| Material | Band gap (eV) |
|---|---|
| CeAl₂ | 0 |
| Y₄AlSiNO₈ | 4.56 |
| PrV₂Al₂₀ | 0 |
| AgAlS₂ | 3.13 |